ZrAl is metallic, so its band gap is 0 eV.

It takes 5.3 eV to lift an electron across the band gap of barium zirconium oxide.

Ti0.75Zr0.25 is a metallic conductor, and has no band gap.

Zr75Rh25 has a band gap of 0 eV. It is a metal.

Zirconium monosilicide (ZrSi) is a metal, with no band gap.

Zirconium disulfide (ZrS2) is characterized by a band gap of 1.68 eV.

Fe0.17ZrSe2 is a narrow-gap material whose band gap is 0.43 eV.

What is the band gap of Ba2Hf0.96Zr1.04S6? It is approximately 1.92 eV.

Ni21Zr8 is metallic, so its band gap is 0 eV.

BaHf0.64Zr0.36S3 is known to have a band gap of around 1.96 eV.